ZrN (Fm-3m, 1873 K): Solubility limit of oxygen on the nitrogen site of rock-salt ZrN at 1600 C: the largest x in single-phase ZrN1-xOx, taking both sublattices as full (a phase boundary, not an energy) | measured | value 0.35 x in ZrN1-xOx